Table 3. Band gap of some solids
Material	$E_g$ (eV)
Gd2Cl3	0.85
Ba2GdSbO6	4.46